Li2ZrTeO6 (R3, along c, 295 K) | experimental | thermal conductivity 4.86 W/(m K)
Al2O3 (R-3c, in the basal plane, 295 K) | experimental | thermal conductivity 35.6 W/(m K)
Pb0.7Sn0.3Te0.8Se0.2 (Fm-3m, subtracted, 295 K) | experimental | thermal conductivity 0.53 W/(m K)
BiClO (P4/nmm, polycrystal, in the basal plane, 295 K) | experimental | thermal conductivity 1.2 W/(m K)
CdF2 (Fm-3m, 300 K) | experimental | thermal conductivity 4.3 W/(m K)
Bi2Se3 (R-3m, 300 K) | experimental | thermal conductivity 1.34 W/(m K)
LiF (Fm-3m, 300 K) | experimental | thermal conductivity 14.09 W/(m K)
TiO2 (P42/mnm, in the basal plane, 295 K) | experimental | thermal conductivity 6.5 W/(m K)
ScAlMgO4 (R-3m, 295 K) | experimental | thermal conductivity 6.2 W/(m K)
Y2Ti2O7 (Fd-3m, 295 K) | experimental | thermal conductivity 2.8 W/(m K)
Ge0.88Sn0.12 (Fd-3m, 290 nm, 295 K) | experimental | thermal conductivity 4 W/(m K)
Al2O3 (R-3c, in the basal plane, 295 K) | experimental | thermal conductivity 37.7 W/(m K)
Yb2SiO5 (C2/c, polycrystal, 295 K) | experimental | thermal conductivity 2.2 W/(m K)
ZnAs (Pbca, 295 K) | experimental | thermal conductivity 2 W/(m K)
TaFeSb (F-43m, polycrystal, 295 K) | experimental | thermal conductivity 8.8 W/(m K)
LiGaS2 (Pna21, along b, 296.7 K) | experimental | thermal conductivity 9.108 W/(m K)